| Material | $E_g$ (eV) |
|---|---|
| neptunium nitride (NpN) | 0 |
| Zn₃WN₄ | 4.0 |
| Zr₃N₄ (I-43d) | 1.6 |
| NaH₄C₃N₃O₄ | 5.06 |